With a band gap of around 2.4 eV, KCuLa2S6 is a semiconductor. SrScCuS3 has a band gap of approximately 2.24 eV. Zn3In2S6 has a 2.81 eV band gap. Another example is PbS, with a band gap of 0.41 eV. Another example is Ag2SrGeS4, with a band gap of around 1.73 eV. The valence and conduction bands of B2S3 are separated by 3.7 eV.